Table 6. Band-gap energy of some solids
Material	Eg (eV)
Cu0.88Ag0.1InTe2	0.96
AgInSnSe4	0.94